Some typical values of the band-gap energy are 0 eV for NbC, 2.3 eV for Nb₂SnO₆, 0 eV for MnNb₃S₆, 1.89 eV for NbS₂Cl₂, 1.0 eV for NbI₅ and 0 eV for Nb₃Ge.